Bandgap
- AgAsS2: 2.08 eV
- CsAgCl2: 4.17 eV
- AgGa0.5In0.5Se2: 1.4 eV
- Cu0.2Ag0.8InTe2: 0.93 eV
- Ag6HgSiSe6: 1.0 eV
- AgFeSe2: 0.23 eV